UGa₂ is a metal (E_g = 0 eV).

The forbidden gap of UIr₂Si₂ is 0 eV, as it is metallic.

The forbidden gap of U is 0 eV, as it is metallic.

What is the forbidden gap of UCoGa? It has none, as it is a metal.